Be
Bandgap: 0 eV

MoBe12
Bandgap: 0 eV